The band gap in Li₂HgGeSe₄ amounts to 2.27 eV.

CuHgSCl is a semiconductor whose band gap is 1.52 eV.

What is the band gap of In0.4Ga1.6HgSe4? It is 1.99 eV.

HgS's band gap is 2.0 eV.

HgI (Eg = 2.37 eV) is a semiconductor.

CsHgBr₃ has a band gap of around 3.0 eV.